With a bandgap of about 1.0 eV, LaOBiS2 is a semiconductor. LaGaO3's bandgap is about 4.4 eV. The bandgap of LaCu5 is 0 eV, as it is metallic. LaCrGe3 has a bandgap of 0 eV. It is a metal.